With a band gap of around 1.6 eV, Pb₃Sb₈S₁₅ is a semiconductor.

Going from Cu₂Tl₂SnS₄ to ZrSSe, the band gap rises from 1.4 eV to 1.46 eV.

Take the band gap of TiS₃ to be 1.07 eV.

Li0.6Ag0.4GaS2 is a wide-gap material with a band gap of around 3.4 eV.

What is the band gap of Ho₂S₃? It is about 2.58 eV.

The band gap in Pb₁₉As₂₆S₅₈ amounts to 1.59 eV.

AgIn₅S₈ ($E_g$ = 1.8 eV) is a semiconductor.

With a band gap of 2.05 eV, Cs(SbS₂)₂ is a semiconductor.

LaS is a metal ($E_g$ = 0 eV).